The band gap is 3.84 eV for CsDyZnS3, 3.5 eV for CsHf0.5W1.5O6, 1.29 eV for Cs2SnI5.28Br0.72, 2.8 eV for CsSnCl3, 3.42 eV for Cs2NaBiCl6 and 0 eV for Cs.